The band gap of silver chromate is 1.8 eV.

LaCrGe3 is a metal, with no band gap.

Trichromium silicide has a band gap of 0 eV. It is a metal.

For praseodymium orthochromite, the band gap is 3.2 eV.

Neodymium chromite (NdCrO3) has a band gap of around 3.1 eV.

CrAsRh is metallic, so its band gap is 0 eV.

Chromium antimony triselenide (CrSbSe3) is a semiconductor with a band gap of 0.7 eV.

CoNb3S6 has a band gap of 0 eV. It is a metal.

Ba2CoO2Ag2Se2 has a 1.49 eV band gap.

Dicobalt boride (Co2B) has a band gap of 0 eV. It is a metal.